| Compound | Band gap (eV) |
|---|---|
| KSnSb | 0.54 |
| Cs2SnCl2.68Br3.32 | 3.55 |
| Sr0.98Ba0.02SnO3 | 3.97 |
| Au5Sn | 0 |
| BiSnSbO6 | 2.83 |
| ZnSnP2 (chalcopyrite) | 1.66 |
| SnS0.83Se1.17 | 1.53 |
| HfNiSn | 0.49 |
| SnBi2S4 | 0.54 |
| Rb2SnCl6 | 4.42 |